The band gap is 0 eV for BaO3Os, 0.32 eV for Y4Ti(SeO)4, 1.8 eV for Sr2Ti0.6Mn0.4O4, 1.87 eV for Pr4Se3O4, 0.33 eV for Tb4Ti(SeO)4 and 3.82 eV for Ga1.2In0.8O3.